Table 9. Forbidden gap of some solids
Material	E_g (eV)
Ba2As1.25Sb0.75S5	1.82
LaCo2AsN	0
BaZn2As2	0.23
cadmium silicon diarsenide	1.55